compound	unit cell (experimental)
BaZnSbF (P4/nmm, powder)	c = 9.779 Å